Band gap
- YPdBi: 0.1 eV
- Pd4Se: 0 eV
- PdSn2: 0 eV
- PdPAs: 0.45 eV
- PdP2: 0.65 eV
- La7Pd3: 0 eV